The accepted value for the band gap of BiB2O4F is 4.43 eV. With a band gap of about 2.53 eV, SmSF is a semiconductor. The accepted value for the band gap of K2SbF2Cl3 is 4.01 eV. Hg3NbF6 is a metal (Eg = 0 eV).